The forbidden gap is 0 eV for YRh3B, 0 eV for hafnium diboride, 7.78 eV for lithium triborate (LiB3O5), 7.42 eV for caesium triborate (CsB3O5), 3.33 eV for Pb2BO3Br, 2.0 eV for triboron silicide, 0 eV for vanadium diboride, 0 eV for yttrium palladium borocarbide, 4.42 eV for Zn4B6O12Se and 5.76 eV for CsGeB3O7.